Consider cobalt diphosphide, which has a band gap of 0.34 eV.

How wide is the band gap in CoC₂(SN)₂? It's 3.2 eV.

The accepted value for the band gap of lithium cobalt phosphate (LiCoPO₄) is 4.6 eV.

KCo₂As₂ is a metallic conductor, and has no band gap.

CoNb₃S₆ has a band gap of 0 eV. It is a metal.

What is the band gap of LuGa₅Co? It has none, as it is a metal.